The conduction band of Ag1.5Cu1.5PS4 lies around 2.37 eV above its valence band. LiCdP has a 1.3 eV band gap. KAgPSe₃ possesses a band gap of approximately 2.39 eV. What is the band gap of OsW? It has none, as it is a metal. Cd₂Os₂O₇'s band gap is 0.08 eV. What is the band gap of B₂LuOs? It has none, as it is a metal.